The forbidden gap is 2.0 eV for BC2N, 6.53 eV for NH4Zn2BO3Cl2, 0 eV for zirconium dodecaboride and 1.82 eV for boron arsenide (BAs).